Table 3. Band-gap energy of some solids
Material	$E_g$ (eV)
SrNi2Ge2	0
nickelous bromide (NiBr2)	3.5
dinickel silicide	0
Ni3Mn	0
U3Ni3Sb4	0.27
Sn0.97Ni0.03O2	3.76